The energy gap is 0 eV for IrZn2, 0 eV for ZnAg, 3.4 eV for ZnPS3, 2.12 eV for CsZnDyTe3, 1.12 eV for Eu(ZnAs)2, 2.12 eV for CsZnAgS2, 4.68 eV for zinc germanate, 3.5 eV for zinc aluminum selenide, 2.26 eV for ZnEuGeS4 and 0 eV for UCo2Zn20.